Band gap
- CsSnIBr₂: 1.65 eV
- CZTSe: 1.0 eV
- SnP₂S₆: 2.3 eV
- SrSn0.8Al0.2O3: 4.0 eV
- In₄SnSe₄: 1.6 eV
- Ge0.825Sn0.175: 0.38 eV